| Material | E_g (eV) |
|---|---|
| B4Ru4Sc | 0 |
| RbSc(SeO3)2 | 4.9 |
| CsSc(SeO3)2 | 5.2 |
| Al2Sc | 0 |